For RbH3(SeO3)2, $E_g$ = 4.84 eV.

PbSeO3 possesses a bandgap of about 3.17 eV.

With a bandgap of around 3.26 eV, SbO2 is a wide-gap material.

Another example is Ca3SiO, with a bandgap of about 0.87 eV.